CeRu2Ge2 has a band gap of 0 eV. It is a metal. What is the band gap of cerium sesquicarbide (Ce2C3)? It has none, as it is a metal. What is the band gap of CeRh3B2? It has none, as it is a metal. CeCoSi is a metal, with no band gap. CeRh2Si2 is a metal, with no band gap. The band gap in Hg0.8Cd0.2Te amounts to 0.17 eV.